TbTaO4 has a 4.0 eV band gap.

The band gap of RbTaN2 is about 2.5 eV.

What is the band gap of TaGe1.5Si0.5? It has none, as it is a metal.

TaSb2 is a metallic conductor, and has no band gap.